SrCu2As2 has no band gap: it is a metal.

CuBi(PSe3)2's band gap is 1.2 eV.

Copper zinc silicon selenide is a semiconductor with a band gap of approximately 2.2 eV.

CsCu5S3 is a semiconductor. Its band gap is 1.41 eV.

The band gap of Cu2MgSiS4 is about 3.2 eV.

What is the band gap of MgCu2? It has none, as it is a metal.

LaCu2Si2 has no band gap: it is a metal.

NdCuO2 is known to have a band gap of about 3.14 eV.

The valence and conduction bands of CuInS1.2Se0.8 are separated by approximately 1.16 eV.

LiCu3TiSe4 has a band gap of around 1.86 eV.